For Rb₂InP₂S₇, the band gap is approximately 3.23 eV.

With a band gap of around 5.1 eV, lithium nickel phosphate (LiNiPO₄) is an insulator.

What is the band gap of P₃Pd₇? It has none, as it is a metal.

Lutetium(III) phosphate (LuPO₄) exhibits a band gap of 8.27 eV.